Band gap
- ThSO: 2.22 eV
- ScVO₄: 3.49 eV
- Li₂GeTeO₆: 4.65 eV
- SrGeOSe₂: 3.16 eV
- KSrCO₃F: 6.36 eV
- Sr₂ScO₃CuSe: 2.95 eV